Gap
- UPS: 0 eV
- CuIr₂S₄: 0.15 eV
- TlS₂: 1.4 eV
- C₁₀H₄N₄S₄: 2.61 eV
- MgMo₆S₈: 0 eV
- CsCuS₆: 2.2 eV